NbMo6S8 is metallic, so its energy gap is 0 eV.

For Mo3Ge, the energy gap is zero.

ZnMoO4 has an energy gap of approximately 3.22 eV.

La2Mo3O12's energy gap is 3.6 eV.

MoB is metallic, so its energy gap is 0 eV.

Mo5Ge3 has no energy gap: it is a metal.